Cs2MgGe3Se8's band gap is 2.04 eV. Sr4V2(Se2O7)3 is a semiconductor. Its band gap is about 2.66 eV. With a band gap of 1.96 eV, Ga0.995B0.005Se is a semiconductor. It takes approximately 1.37 eV to lift an electron across the band gap of Ba2As1.25Bi0.75Se5.